| Material | E_g (eV) |
|---|---|
| LaZrO2N | 2.8 |
| La3AsS5Br2 | 2.83 |
| LaCoGe3 | 0 |
| La3Se4Cl | 1.75 |
| LaN5Si3 | 4.5 |
| AlLa3 | 0 |
| La5Ge3 | 0 |
| LaMg6Ga6S16 | 3.0 |
| LaB4 | 0 |
| AgLaSiS4 (P21/c) | 3.33 |